Bandgap
- ruthenium ditelluride (RuTe2): 0.25 eV
- SrRu2As2: 0 eV
- ruthenium diarsenide (RuAs2): 0.8 eV
- PrRu4As12: 0 eV